| Material | Energy gap (eV) |
|---|---|
| LiBO₂ | 7.56 |
| BP | 2.0 |
| W₂B | 0 |
| MoB₂ | 0 |
| CeRu₃B₂ | 0 |
| UB₂C | 0 |
| NH₄Zn₂BO₃Cl₂ | 6.53 |
| HfB | 0 |
| LuNiBC | 0 |
| YbB₆ | 0.3 |